Task: give the experimental result for Fe5PB2 (I4/mcm, tetragonal Cr5B3-type).
Answer: unit cell a = 5.48 Å, c = 10.33 Å

Q: What unit cell has been measured for Na2CoScF7 (Imma)?
A: c = 7.54 Å.